The accepted value for the band gap of lithium manganate (LiMn2O4) is 1.2 eV.

With a band gap of 1.81 eV, Bi4ClI3O4 is a semiconductor.

Neodymium indate (NdInO3) is characterized by a band gap of around 4.13 eV.

For dicalcium magnesium disilicate, the band gap is about 7.0 eV.

It takes approximately 2.97 eV to lift an electron across the band gap of titanium oxyfluoride.

The band gap of Lu3NbO7 is 3.8 eV.

Hexavanadium tridecaoxide has a 0.12 eV band gap.

Lithium hexatitanate (Li2Ti6O13) possesses a band gap of 3.52 eV.

The band gap of SrSn(PO4)2 is about 3.76 eV.

SbTaO4 is a wide-gap material. Its band gap is 3.7 eV.